Bandgap
- Ba3SnSb2Se8: 0.97 eV
- Sr2ZnCu2(SeO)2: 2.16 eV
- Sr2InO3CuSe: 1.88 eV
- Gd1.05Sc0.95Se3: 1.2 eV
- K2Zn3Se4: 3.0 eV
- CsZnErSe3: 2.63 eV